Hafnium nickel tin (HfNiSn) is known to have a band gap of about 0.49 eV.

CsHfCuS3 and BaHf0.64Zr0.36S3 have band gaps of 1.7 and 1.96 eV, respectively.

Hf2Ge has a band gap of 0 eV. It is a metal.